{"formula": "La3Pr(CoP)8 (I4/mmm, for Co, 96 K)", "source": "experimental", "ordered moment [μB]": 0.38}
{"formula": "Mn5Ge3 (P63/mcm, film, hexagonal D8_8, for Mn, 20 K)", "source": "experimental", "ordered moment [μB]": 2.3}
{"formula": "Fe4N (Pm-3m, film, for Fe, 5 K)", "source": "experimental", "ordered moment [μB]": 2.1}
{"formula": "CePd2Si2 (I4/mmm, for Ce)", "source": "experimental", "ordered moment [μB]": 0.62}
{"formula": "Fe0.7Co0.3Pt (P4/mmm, 22 nm, L1_0 ordered, for Co, 300 K)", "source": "experimental", "ordered moment [μB]": 1.5}
{"formula": "Ba3NiNb2O9 (P-3m1, powder, for Ni, 2 K)", "source": "experimental", "ordered moment [μB]": 1.8}
{"formula": "Sr2MnCuSO3 (P4/nmm, powder, for Mn)", "source": "experimental", "ordered moment [μB]": 2.8}
{"formula": "Ba3NdRu2O9 (C2/c, at 10 K, by neutron diffraction, on a powder, for Nd)", "source": "experimental", "ordered moment [μB]": 1.6}
{"formula": "LiMnPO4 (Pnma, for Mn)", "source": "experimental", "ordered moment [μB]": 4.3}
{"formula": "CeCu2Si0.8Ge1.2 (I4/mmm, for Ce, 1.6 K)", "source": "experimental", "ordered moment [μB]": 0.48}
{"formula": "CoFeMnSi (F-43m, polycrystal, for Co, 295 K)", "source": "experimental", "ordered moment [μB]": 0.88}
{"formula": "Mn5Ge3 (P63/mcm, powder, hexagonal Mn5Si3-type (D8_8), for Mn, 50 K)", "source": "experimental", "ordered moment [μB]": 2.4}
{"formula": "CoS2 (Pa-3, pyrite, for Co, 2 K)", "source": "experimental", "ordered moment [μB]": 0.9}
{"formula": "DyVO3 (Pnma, for Dy, 6 K)", "source": "experimental", "ordered moment [μB]": 7.8}
{"formula": "Na2NiFeF7 (Imma, powder, for Fe, 4.2 K)", "source": "experimental", "ordered moment [μB]": 4.9}
{"formula": "Tb3Co3.25Al0.75 (Cmcm, for Tb, 1.5 K)", "source": "experimental", "ordered moment [μB]": 9}
{"formula": "TbFe3(BO3)4 (P3121, roughly, at 2 K, by neutron diffraction, on a powder, for Tb)", "source": "experimental", "ordered moment [μB]": 8.6}
{"formula": "La2CuIrO6 (P-1, powder, triclinic double perovskite, for Ir, 1.6 K)", "source": "experimental", "ordered moment [μB]": 0.45}
{"formula": "UNiSn (F-43m, roughly, by neutron diffraction, for U)", "source": "experimental", "ordered moment [μB]": 1.6}
{"formula": "EuAu5 (P6/mmm, for Eu, 2 K)", "source": "experimental", "ordered moment [μB]": 7}
{"formula": "ErCl3 (C2/m, give or take 0.1, down to 45 mK, by neutron diffraction, on a powder and a single crystal, for Er)", "source": "experimental", "ordered moment [μB]": 3.3}
{"formula": "LaCoPO (P4/nmm, powder, for Co)", "source": "experimental", "ordered moment [μB]": 0.29}
{"formula": "UGeTe (I4/mmm, powder, for U, 4 K)", "source": "experimental", "ordered moment [μB]": 1.5}
{"formula": "CrO6OsSr2 (R-3, give or take 0.3, at 2 K, by neutron diffraction, on a powder, for Cr)", "source": "experimental", "ordered moment [μB]": 2}